CuBi(WO4)2 has a 1.8 eV bandgap.

How wide is the bandgap in Cu3YS3? It's 1.78 eV.